Some typical values of the forbidden gap are 1.38 eV for RuS1.96 and 0.25 eV for ruthenium ditelluride.